Experimental results

B6P (R-3m, polycrystal): Slope of the congruent melting temperature of B12P2 with pressure, dTm/dP, from a linear fit up to 26 GPa (positive: the melting point rises under pressure; uncertainty 6 K/GPa) by measurement -> value 23 K/GPa
Ti (P6/mmm): Pressure slope dTc/dP of the superconducting transition temperature of omega-Ti below 56 GPa; positive means Tc rises under compression by measurement -> value 0.07 K/GPa
NbB2 (P6/mmm, powder): Slope of the superconducting transition temperature of Nb-deficient niobium diboride (B/Nb = 2.26, Tc about 9.2 K) with quasi-hydrostatic pressure, dTc/dP, from the resistive midpoint, up to 5.9 GPa; negative means Tc falls on compression by measurement -> value -0.104 K/GPa
Co(RhO2)2 (Fd-3m, powder): Pressure coefficient dTN/dp of the antiferromagnetic Néel temperature of CoRh2O4 under hydrostatic pressure up to 2.6 GPa (positive means TN rises on compression) by measurement -> value 1.61 K/GPa
CsMn(CN)3 (Fm-3m): Approximate slope dTc/dp of the ferrimagnetic ordering temperature of Cs2Mn[Mn(CN)6] (cubic at ambient pressure) under hydrostatic pressure (not uniaxial stress) from 0.6 to 1.0 GPa, where the Mn-N-C links are thought to bend; positive means Tc rises on compression by measurement -> value 11.4 K/GPa
Te2Pd (P-3m1): Approximate pressure slope of the superconducting transition temperature, dTc/dP, between 1 GPa (1.8 K) and 5.5 GPa (0.82 K); negative means Tc falls under pressure by measurement -> value -0.22 K/GPa